The accepted value for the bandgap of FeGa2.724Al0.276 is 0.42 eV. Calcium thioaluminate is a wide-gap material. Its bandgap is about 4.63 eV. TiNi2Al has a bandgap of 0 eV. It is a metal. Ti2AlN has a bandgap of 0 eV. It is a metal.